The gap of Li0.95Zn0.05Ge1.95Ga0.05N3 is around 3.81 eV.

BaTaO2N exhibits a gap of 1.8 eV.

For SrTiN2, E_g = 1.63 eV.

Al5C3N has a 2.2 eV gap.

C16H22Cl6F2N2Sn has a gap of about 4.24 eV.

It takes 6.53 eV to lift an electron across the gap of NH4Zn2BO3Cl2.